Measured properties

Experiment gives Sr2Cu3(SeO)2 (I4/mmm, powder, for Cu, 1.7 K) an ordered moment of 0.39 μB. Experiment gives FeCr2S4 (Fd-3m, powder, for Cr, 4.2 K) an ordered moment of 2.9 μB. Experiments find that TbSb (Fm-3m, powder, for Tb) has an ordered moment of 8.2 μB. Experiments find that TbFe2Al10 (Cmcm, powder, for Tb, 1.5 K) has an ordered moment of 8.33 μB. Experiments find that Ho2Ru2O7 (Fd-3m, give or take 0.2, with the Ho moments not yet ordered, at 20 K, by neutron diffraction, on a powder, for Ru) has an ordered moment of 1.2 μB. Experiments find that MnCoSi (Pnma, for Mn, 4.2 K) has an ordered moment of 2.6 μB. Experiment gives Ca2FeCuSO3 (P-42m, powder, for Fe, 8 K) an ordered moment of 3.78 μB. Experiments find that NaOsO3 (Pnma, perovskite, for Os) has an ordered moment of 1 μB. Experiment gives LaFe4(CuO4)3 (Im-3, powder, for Fe, 50 K) an ordered moment of 4 μB. Experiments find that Ba2NdRuO6 (P21/c, powder, for Ru, 7 K) has an ordered moment of 2.2 μB. Experiments find that NaCoF3 (Pnma, at 4 K, by neutron diffraction, on a powder, for Co) has an ordered moment of 2.89 μB. Experiments find that NaCu2O2 (Pnma, powder, orthorhombic, for Cu) has an ordered moment of 0.56 μB. Experiment gives PrPt (Cmcm, give or take 0.2, at 4.2 K, by neutron diffraction, on a polycrystal, for Pr) an ordered moment of 2.2 μB. Experiment gives LiCuVO4 (Imma, orthorhombically distorted inverse spinel, for Cu) an ordered moment of 0.31 μB. Experiment gives Co0.756Mn0.244 (Fm-3m, for Co) an ordered moment of 0.8 μB. Experiments find that CrPt3 (Pm-3m, for Cr) has an ordered moment of 2.88 μB. Experiments find that Sc0.946Fe3.934Al8 (I4/mmm, for Fe) has an ordered moment of 1.08 μB. Experiment gives Sm2Ti2O7 (Fd-3m, cubic pyrochlore, for Sm) an ordered moment of 0.44 μB. Experiment gives Ce(BC)2 (P4/mbm, powder, for Ce, 4.7 K) an ordered moment of 1.5 μB. Experiment gives Co2Mn0.91Si0.93 (Fm-3m, film, 1.13 nm, (001) face, for Co, 300 K) an ordered moment of 1.25 μB. Experiment gives GdRu2Si2 (I4/mmm, powder, tetragonal ThCr2Si2-type, for Gd, 5 K) an ordered moment of 6.98 μB. Experiments find that K2IrCl6 (Fm-3m, for Ir) has an ordered moment of 0.8 μB. Experiment gives Co2SnO4 (Fd-3m, for Co, 1.6 K) an ordered moment of 2.04 μB. Experiment gives ZrFe2 (Fd-3m, leaving out a diffuse negative magnetisation, at 4.2 K, by polarised neutron diffraction, on a single crystal, for Fe) an ordered moment of 2.11 μB. Experiment gives MgCr2O4 (I41/amd, for Cr) an ordered moment of 2.08 μB. Experiment gives BaCoO3 (P63/mmc, by neutron diffraction, on a powder, for Co) an ordered moment of 0.53 μB. Experiment gives CoBr2 (P-3m1, film, 1 layer, for Co, 2 K) an ordered moment of 2.25 μB. Experiments find that TbN (Fm-3m, powder, for Tb) has an ordered moment of 7 μB. Experiment gives CeFeAsO (Cmme, powder, orthorhombic Cmma, for Fe) an ordered moment of 0.8 μB. Experiments find that NdZn (Pm-3m, for Nd, 4.2 K) has an ordered moment of 2.52 μB. Experiments find that CoRh2O4 (Fd-3m, powder, cubic spinel, for Co, 4 K) has an ordered moment of 3.11 μB. Experiments find that Ca2NiWO6 (P21/c, at 10 K, by neutron diffraction, on a powder, for Ni) has an ordered moment of 1.94 μB.